Na₂Ga₂SiS₆ possesses a band gap of approximately 3.93 eV. For NaAsS₂, the band gap is 2.23 eV. The band gap of Na0.2K0.8AsSe2 (2.07 eV) is narrower than that of sodium chloride (8.7 eV). E_g(Na₂HC₃N₃O₃) = 5.06 eV. Sodium metaantimonate (NaSbO₃) has a 3.6 eV band gap.